Consider Ga0.997B0.003Se, which has a band gap of around 1.96 eV. BN (hexagonal) exhibits a band gap of 5.96 eV.